Band gap
- Ba3Zn6(TeO6)(Si2O7)2: 4.4 eV
- barium disilicide: 1.3 eV
- BaLa4Ti4O15: 3.85 eV
- BaScCuS3: 2.06 eV